composition	value (lab-measured) [degC]
LaNbO4 (C2/c, polycrystal, 98% dense): Temperature of the transition from monoclinic fergusonite to tetragonal scheelite in LaNbO4 with 15% of Nb replaced by As (undoped: 495 degC)	236
Na3YCl6 (P21/c, powder): Lower end of the temperature range, 100 to 180 degC, over which the R-3 phase of Na3YCl6 reverts to the monoclinic P21/c phase on heating	100
InCuSe2 (I-42d, powder): Cu/In ordering temperature of CuInSe2: on heating through it, the cation-ordered chalcopyrite phase (I-42d) turns into the cation-disordered cubic sphalerite phase (F-43m), not into a CuAu-ordered or hexagonal form	808
LaNbO4 (I41/a, polycrystal, 91% dense): Ferroelastic transition temperature (tetragonal scheelite above, monoclinic fergusonite below) of LaNbO4 with 40% of Nb replaced by Ta and 2% of La by Sr; Ta raises it from about 500 degC in pure LaNbO4	802